Forbidden gap
- Y3Os8B6: 0 eV
- CrB2: 0 eV
- BaB2O4: 6.2 eV
- BN (hexagonal): 5.96 eV
- RuB2: 0 eV
- BC2N: 2.0 eV
- LiB3O5: 7.78 eV
- Cr3B2: 0 eV
- YAl3(BO3)4: 7.5 eV
- YMoB4: 0.28 eV